BaPtP has no band gap: it is a metal.

LaZn3P3 has a band gap of 0.4 eV.

The conduction band of YP lies around 1.0 eV above its valence band.

MoRuP has no band gap: it is a metal.